The band gap of Ti0.993V0.007O2 (3.18 eV) is narrower than that of ScV0.1P0.9O4 (4.24 eV). CuV₂S₄ is metallic, so its band gap is 0 eV. The band gap is 3.68 eV in Lu0.5Er0.5VO4, against 1.8 eV in Tl₃VS₄. VAs is metallic, so its band gap is 0 eV.